Table 9. Bandgap of some solids
Material	Eg (eV)
Cd12Ge17B8O58	4.27
Ge0.914Sn0.086	0.59